- SiC (P63mc, 4-layer polytype): Activation energy of the effective (trap-limited) diffusivity of sodium in p-type 4H-SiC, from sodium profiles after anneals at 1200 to 1800 degC; a positive barrier that includes release from traps, not a formation or substitution energy: value (lab-measured) 4 eV
- ZnO (P63mc, film): Band-anticrossing coupling constant (a magnitude) between the Se level and the ZnO valence band, which sets how the gap narrows as Se replaces O, fitted to the optical absorption of ZnO1-xSex films with x < 0.12: value (lab-measured) 1.2 eV
- SnO2 (P42/mnm, film): Optical band gap (the gap itself, not a shift) of a Cl-doped SnO2 film with roughly 1 to 2% dopant at its surface by XPS, lowered from 3.50 eV in the nominally undoped film made the same way: value (lab-measured) 3.43 eV
- SiSe2 (Ibam): Indirect band gap (the gap itself, not a shift; uncertainty 0.05 eV) of the low-temperature layered polymorph of SiSe2, the monoclinic P21/c form with puckered layers of edge- and corner-sharing SiSe4 tetrahedra, as opposed to the Ibam chain form: value (lab-measured) 2 eV
- BaBrF (P4/nmm, powder): Peak photon energy of the infrared luminescence of the optically excited F(F-) centre (a fluorine vacancy holding one electron, neutral) in fluorine-rich BaFBr; an emission from the relaxed excited state, not a band gap: value (lab-measured) 1.14 eV
- CdTe (F-43m, film, zincblende, 80 K): shear deformation potential b: value (lab-measured) -0.91 eV
- V2O5 (Pmmn, nanostructure): Photon energy of the photoluminescence peak assigned to oxygen-vacancy gap states in oxygen-deficient V2O5, against band-edge emission at 2.2 eV in the same sample; vacancy site not resolved: value (lab-measured) 1.8 eV
- ZnS (F-43m, film): Increase of the band gap over that of pure ZnS when 20% of the Zn is replaced by Mg (Zn0.80Mg0.20S minus ZnS; positive means a wider gap): value (lab-measured) 0.15 eV
- TiO2 (I41/amd): Approximate depth below the Fermi level (which lies just above the conduction band bottom) of the occupied gap state from near-surface oxygen vacancies in anatase (photoemission peak): value (lab-measured) 1 eV
- SiC (P63mc, 6-layer polytype): Height of the Zn-related deep level above the valence band edge (E - Ev, positive upward into the gap) in p-type 6H-SiC, for trace Zn formed by decay of implanted 67Ga; lattice site not determined: value (lab-measured) 1.16 eV